compound & method & value [1e-4 emu/(mol Oe)] \\
\hline
LaNiO3 (R-3c, powder): Temperature-independent (Pauli-like) paramagnetic susceptibility of the Ni sublattice in metallic La0.8Eu0.2NiO3, with 20% of La replaced by Eu, fitted over 80-600 K after subtracting the Eu3+ Van Vleck term; it is up from 5.6e-4 emu/(mol Oe) in undoped LaNiO3 & experiment & 10.9 \\